Some typical values of the energy gap are 2.2 eV for ZnGeP2, 3.9 eV for ZnBaOS, 1.51 eV for LiZnAs and 1.31 eV for Cu2.09Zn1.06Ge0.95Se4.